## Mn0.7Co0.3NiSi (Pnma, 5 K)
Measured results
saturation moment per atom: 0.6634 μB